| Crystal | Band gap (eV) |
|---|---|
| YAl3(BO3)4 | 7.5 |
| LaB4 | 0 |